The bandgap is 1.94 eV for Er2Ti2S2O5, 1.92 eV for PbBi2O6, 4.88 eV for (Al0.11Ga0.89)2O3, 1.97 eV for Nb0.78Ta0.22CuO3, 2.45 eV for C4H4N6O5, 1.78 eV for Bi4BrI3O4, 2.5 eV for iron chromite, 2.8 eV for cadmium metatitanate, 5.7 eV for gadolinium gallium garnet (Gd3Ga5O12) and 4.55 eV for Bi(BO2)3.